Reported measurements

compound, source, Debye temperature [K]
"LaPd3P (I-43m, polycrystal, calorimetric)", lab-measured, 267
"Zr5Ge2.5Ru0.5 (P63/mcm, doped, hexagonal Mn5Si3-type, calorimetric)", lab-measured, 314